LaYbS₃
Band gap: 1.6 eV

La₄InSbS₉
Band gap: 2.07 eV